What is the band gap of TlPb2Br3I2? It is 2.53 eV. The band gap in PbSb2S4 amounts to 1.13 eV. The accepted value for the band gap of Pb3Nb4O13 is 2.95 eV. The valence and conduction bands of Pb0.6Ge0.4Se are separated by about 0.4 eV.